Measurements on Ce2Ni3Si5 (Ibam, roughly, from 2 to 20 K, from the heat capacity) yield a Sommerfeld coefficient of 124 mJ/(mol K²).
By experiment, one obtains for YbCu2Si2 (I4/mmm, from the heat capacity, on a single crystal) a Sommerfeld coefficient of 150 mJ/(mol K²).
Measurements on Te2Pd (P-3m1, from 0.4 to 3 K, from the normal state's heat capacity, on a single crystal) yield a Sommerfeld coefficient of 6 mJ/(mol K²).
Measurements on Pu2C3 (I-43d, from 6.3 to 20 K, from the heat capacity, on a polycrystal) yield a Sommerfeld coefficient of 90 mJ/(mol K²).
Measurements on Fe (Im-3m, below 10 K, from the heat capacity) yield a Sommerfeld coefficient of 4.9 mJ/(mol K²).
By experiment, one obtains for YNi2B2C (I4/mmm, at low temperatures, by heat capacity in 9 T, on a polycrystal) a Sommerfeld coefficient of 20 mJ/(mol K²).
Measurements on BaCo2As2 (I4/mmm, below 10 K, by relaxation calorimetry, on a single crystal) yield a Sommerfeld coefficient of 44 mJ/(mol K²).